CsCuPSe3
Bandgap: 2.44 eV

CsZn0.25W1.75O6
Bandgap: 3.5 eV